Pb2V3Se5O18 exhibits a band gap of 3.14 eV. AuPb2 is a metal, with no band gap. TlPbI3 is known to have a band gap of 2.3 eV. ScNb(PbO3)2 is known to have a band gap of about 3.2 eV.